Li0.5Ag0.5GaSe2 is characterized by a gap of 2.2 eV.

The gap in NaK3Sn3Se8 amounts to 2.2 eV.

The valence and conduction bands of BiCuOS0.5Se0.5 are separated by approximately 0.89 eV.

Rb2CdP2Se6 is known to have a gap of 2.58 eV.